Ba2In2O5 is a semiconductor with a gap of about 2.94 eV.

Bi3In5 is a metallic conductor, and has no gap.

How wide is the gap in Zn3GaInS6? It's approximately 3.26 eV.

The gap of BaIn2O4 is 2.8 eV.